Values from experiment

compound	unit cell (measured)
CaNb2O4 (Pbcm)	a = 5.054 Å, b = 11.904 Å, c = 5.839 Å, 12.55 Å³ per atom
LiB3O5 (Pna21, 273 K)	a = 8.445 Å, b = 7.365 Å, c = 5.156 Å, 8.91 Å³ per atom